The band gap in Ag2SO3 amounts to approximately 3.31 eV. K2Ag2GeSe4 has a band gap of 2.0 eV. Ag3AuTe2 has a band gap of 0.58 eV. With a band gap of approximately 2.63 eV, AgHgPS4 is a semiconductor. AgSb0.3Bi2.7S5 is known to have a band gap of 0.6 eV. The valence and conduction bands of Ag2CdSiS4 are separated by 2.56 eV.